Values from experiment

- MgCr2O4 (Fd-3m, nanostructure): band gap (lab-measured) 3.1 eV
- GeI2 (P-3m1, optical transmission, 300 K): band gap (lab-measured) 2.5 eV
- SnO2 (P42/mnm): band gap (lab-measured) 3.6 eV
- GaAs (F-43m, zincblende, earlier measurement quoted from literature, 297 K): band gap (lab-measured) 1.4 eV
- Ag1.5Cu1.5PS4 (Pmn21, diffuse reflectance): band gap (lab-measured) 2.4 eV
- BiOBr0.8I0.2 (P4/nmm, tetragonal layered solid solution, UV-visible diffuse reflectance): band gap (lab-measured) 2.2 eV
- Sr5Nb4O15 (P-3c1, powder, diffuse reflectance onset): band gap (lab-measured) 4.0 eV
- K0.11H0.15MnO2.05 (I4/m, nanostructure, UV-visible absorption): band gap (lab-measured) 1.3 eV